antimony(III) sulfide
Bandgap: 1.7 eV

Ba2DySbO6
Bandgap: 4.52 eV

copper antimony disulfide (CuSbS2)
Bandgap: 1.5 eV

EuAuSb
Bandgap: 0 eV

calcium diantimonide
Bandgap: 0 eV

antimony sulfobromide (SbSBr)
Bandgap: 2.22 eV